Band-gap energy
- Sb₂Zr₃: 0 eV
- Ru₂Zr: 0 eV
- ZrTe₅: 0.07 eV
- ZrIr₂: 0 eV
- Ba₂ZrTiO₆: 3.3 eV
- Ti0.75Zr0.25: 0 eV
- Ga₃Zr₅: 0 eV
- BaHf0.176Zr0.824S3: 1.88 eV
- NaZrCuSe₃: 1.0 eV
- Pd₂ZrAl: 0 eV